Another example is CaLa4Ti4O15, with an energy gap of 3.79 eV.

Lanthanum dititanate has an energy gap of 3.8 eV.